The accepted value for the bandgap of Ca₃V₂O₈ is 3.55 eV. Ca₂GeGa₂S₆O and CaSnO₃ have bandgaps of 3.15 and 4.4 eV, respectively. CaLa₂S₄ (E_g = 2.7 eV) is a semiconductor. CaI₂ possesses a bandgap of 6.0 eV. What is the bandgap of ScCuCa0.03O2? It is around 3.9 eV. How wide is the bandgap in CsCa₂Nb₃O₁₀? It's 3.65 eV. BaC₆ is a metallic conductor, and has no bandgap. PrPt₂B₂C is a metallic conductor, and has no bandgap. SrC₆ is a metallic conductor, and has no bandgap.